Ag5Pb2O6 is a metal, with no bandgap. With a bandgap of 3.9 eV, Cs4PbBr6 is a wide-gap material. CsPb2Cl1.77Br3.23 has a bandgap of about 3.91 eV. Another example is PbTe0.55Se0.35S0.1, with a bandgap of 0.32 eV. The accepted value for the bandgap of Pb0.83Sn0.17Se is about 0.11 eV. For PbTe0.6Se0.35S0.05, E_g = 0.31 eV. The bandgap in PbTa2V2O11 amounts to 2.24 eV. The bandgap in CsPbBr0.6Cl2.4 amounts to around 2.79 eV. The bandgap of Pb2NbO2(SeO3)2Cl is approximately 3.67 eV. Pb3.0SBr1.2I2.8 is a semiconductor. Its bandgap is about 2.26 eV.